{"formula": "EuIrAl4Si2 (P4/mmm, at 4.2 K, by Mössbauer spectroscopy)", "source": "experimental", "lanthanide valence": 2}
{"formula": "EuZn2Sb2 (P-3m1, down to 4.2 K, by Mössbauer spectroscopy)", "source": "experimental", "lanthanide valence": 2}
{"formula": "NpO2 (Fm-3m, by Mössbauer spectroscopy)", "source": "experimental", "lanthanide valence": 4}
{"formula": "EuRhAl4Si2 (P4/mmm, at 4.2 K, by Mössbauer spectroscopy)", "source": "experimental", "lanthanide valence": 2}